When Co3Sn2S1.4Se0.6 (R-3m) is measured, the unit cell is a = 5.389 Å, c = 13.374 Å.
When NbB2 (P6/mmm, ceramic, AlB2-type hexagonal) is measured, the unit cell is a = 3.111 Å, c = 3.267 Å.
When CuInSe2 (I-42d) is measured, the unit cell is a = 5.77 Å, c = 11.55 Å.
When Sr2FeTaO6 (Pnma, 280 K) is measured, the unit cell is a = 5.616 Å.
Researchers measured Cs2SnBr0.89Cl5.11 (Fm-3m) and found that its unit cell is a = 10.443 Å.
Researchers measured Mn2SnC9BrO9 (P21/c) and found that its unit cell is 17.22 Å³ per atom.
Researchers measured Th2Zn (I4/mcm) and found that its unit cell is a = 7.6 Å, c = 5.64 Å, 27.15 Å³ per atom.
Researchers measured RuAs (Pnma, powder) and found that its unit cell is a = 5.717 Å, b = 3.338 Å, c = 6.313 Å.
Researchers measured Ho3In2Ga3O12 (Ia-3d, powder, cubic garnet, 300 K) and found that its unit cell is a = 12.559 Å.
Researchers measured CeMg12 (I4/mmm, tetragonal) and found that its unit cell is a = 10.332 Å, c = 5.961 Å.
Researchers measured SrAgB7O12 (C2/c) and found that its unit cell is 10.02 Å³ per atom.
Researchers measured NaCrSi2O6 (C2/c, 297 K) and found that its unit cell is 10.50 Å³ per atom.
Researchers measured UPt2Si2 (P4/nmm) and found that its unit cell is a = 4.192 Å.
Researchers measured KBH8C6N4 (Cmc21, 150 K) and found that its unit cell is a = 17.167 Å, b = 5.843 Å, c = 8.754 Å, 10.98 Å³ per atom.
When SmF3 (Pnma, orthorhombic beta-YF3 type, Pnma setting, 293 K) is measured, the unit cell is b = 7.071 Å.
When Zr3Si (P42/n) is measured, the unit cell is a = 11.01 Å, c = 5.45 Å.